The band gap is 4.05 eV in Sr2Ni0.2Zn0.8TeO6, against 3.12 eV in Sr0.97La0.03TiO3.

The band gap of Na2SrSiS4 is 3.87 eV.

It takes around 3.8 eV to lift an electron across the band gap of Sr2GaNbO6.